Experimental results

Ba0.2Sr0.8TiO3 (R3m, 10 K) | lab-measured | highest zone-centre phonon 541 cm⁻¹
TaAs2 (C2/m, by Raman scattering, on a single crystal) | lab-measured | highest zone-centre phonon 286 cm⁻¹